La3RuI3 (P21/m, 293 K) | measured | unit cell 36.19 Å³ per atom
C26H23N5S2 (P-1, 173 K) | measured | unit cell 12.18 Å³ per atom
NaTeF5 (Pnma) | measured | unit cell a = 10.161 Å, b = 5.919 Å, c = 7.189 Å, 15.44 Å³ per atom
CeIr3 (R-3m) | measured | unit cell a = 5.29 Å, c = 26.22 Å, 17.65 Å³ per atom
Ca0.995Mg0.005TiO3 (Pnma) | measured | unit cell a = 5.435 Å
Ta0.79Nb0.21VO5 (Pnma) | measured | unit cell a = 11.89 Å, b = 5.529 Å, c = 6.95 Å
ErVO4 (I41/amd, powder) | measured | unit cell a = 7.096 Å, c = 6.273 Å
LuSeClO3 (Pnma) | measured | unit cell a = 7.146 Å, b = 6.818 Å, c = 8.64 Å
Li2CdP4O12 (Pnma) | measured | unit cell a = 9.495 Å, b = 9.375 Å, c = 10.15 Å, 11.89 Å³ per atom
Ce2SeF4 (R-3m) | measured | unit cell a = 4.144 Å, c = 23.09 Å
Na2HC3N3O3 (Pnma) | measured | unit cell a = 6.341 Å, b = 12.238 Å, c = 6.592 Å
ZnH18C6S2N2O6 (C2/c, 296 K) | measured | unit cell 9.85 Å³ per atom
HoNiSb (F-43m, powder) | measured | unit cell a = 6.262 Å
K3DyV2O8 (P-3m1, 293 K) | measured | unit cell a = 5.902 Å, c = 7.605 Å, 16.38 Å³ per atom
PrBrO (P4/nmm, 293 K) | measured | unit cell a = 4.067 Å, c = 7.467 Å, 20.59 Å³ per atom
C16H14CdN6S4 (P-1, 293 K) | measured | unit cell 12.82 Å³ per atom